Some typical values of the forbidden gap are 4.18 eV for SrNb2O6, 2.38 eV for Sr2SnS5, 1.8 eV for Sr2Ti0.6Mn0.4O4, 0 eV for SrGe3, 3.83 eV for Sr2GaSbO6 and 2.44 eV for Sr2Sb2S3O2.